Gap
- Cd3Mg: 0 eV
- cadmium tin arsenide: 0.26 eV
- CdSc2S4: 2.3 eV
- cadmium pyrotantalate (Cd2Ta2O7): 3.35 eV
- copper cadmium tin sulfide (Cu2CdSnS4): 1.38 eV
- Zn0.07Cd0.93S: 2.5 eV
- MnCdTe2: 2.1 eV
- K6CdTe4: 2.51 eV
- Cd4SiS6: 2.75 eV
- CeNiAsO: 0 eV